Reported measurements

Experiments find that Sr2MnO2Cl2 (I4/mmm, powder, 150 K) has a unit cell of a = 4.092 Å, c = 14.938 Å.